Ga0.832In0.168As0.134Sb0.866 has a band gap of 0.56 eV. InAs0.4Sb0.6 exhibits a band gap of 0.1 eV. For RuPAs, E_g = 0.8 eV. The band gap of RuAs₂ is 0.8 eV. With a band gap of 14.2 eV, Ar is an insulator. Am is metallic, so its band gap is 0 eV. For NaAl₁₁O₁₇, the band gap is 6.0 eV. Another example is CdAlInS₄, with a band gap of 3.2 eV. Sr₃Al₂O₆ has a 6.3 eV band gap. CaAlSiN₃ is a wide-gap material with a band gap of about 4.91 eV.